Experimental results

[measured] ZrO2 (P42/nmc, powder, 1773 K): Equilibrium solubility limit of indium in tetragonal ZrO2 at 1500 °C, as mol% InO1.5 (percent of cation sites held by In); more indium than this does not stay dissolved in the tetragonal phase at equilibrium: value = 4 mol% InO1.5